With a bandgap of about 3.1 eV, Ba1.764H2.529I is a wide-gap material. CsIO₃ is characterized by a bandgap of around 4.2 eV. BiOBr0.625I0.375 has a 1.84 eV bandgap. How wide is the bandgap in Ba0.999Eu0.001ClI? It's 6.26 eV.